Another example is Tl₂Sn₂S₅, with an energy gap of around 1.17 eV.

Cs₂SnS₁₄ possesses an energy gap of 2.44 eV.

For ZnS, the energy gap is around 3.67 eV.

Another example is Ba₂AlSbS₅, with an energy gap of 2.57 eV.

C₁₈H₁₄N₂O₂S₂ and Mg(ScS₂)₂ have energy gaps of 2.46 and 3.0 eV, respectively.